Band-gap energy
- TaN: 0 eV
- Li0.8Zn0.2Ge1.8Ga0.2N3: 3.54 eV